ZnSb (Pbca, polycrystal, 2.3e+18 carriers per cm³, Hall, 295 K) | experimental | hole mobility 321 cm²/(V s)
Mg2Sn (Fm-3m, Hall, 300 K) | experimental | hole mobility 260 cm²/(V s)
SnTe (Fm-3m, polycrystal, 3.3e+20 carriers per cm³, Hall, 300 K) | experimental | hole mobility 170 cm²/(V s)
CaAgSb (Pnma, polycrystal, 6e+19 carriers per cm³, Hall, 322 K) | experimental | hole mobility 173 cm²/(V s)
InTe (I4/mcm, 7.5e+19 carriers per cm³, in the basal plane, Hall, 300 K) | experimental | hole mobility 35 cm²/(V s)
CuGaSe2 (I-42d, film, Hall, 295 K) | experimental | hole mobility 150 cm²/(V s)
AgSbSe2 (Fm-3m, 5.6e+17 carriers per cm³, Hall, 295 K) | experimental | hole mobility 4.2 cm²/(V s)
InSb (F-43m, 300 K) | experimental | hole mobility 850 cm²/(V s)
Eu(ZnSb)2 (P-3m1, polycrystal, 2.8e+19 carriers per cm³, Hall, 300 K) | experimental | hole mobility 257 cm²/(V s)
CrCuS2 (R3m, Hall, 300 K) | experimental | hole mobility 10 cm²/(V s)
LuNiSb (F-43m, polycrystal, Hall, 300 K) | experimental | hole mobility 107 cm²/(V s)
Ba1.6K0.4NbBiO6 (R-3, Hall, 295 K) | experimental | hole mobility 14 cm²/(V s)
Cs2SnGeI6 (R3m, Hall, 295 K) | experimental | hole mobility 298 cm²/(V s)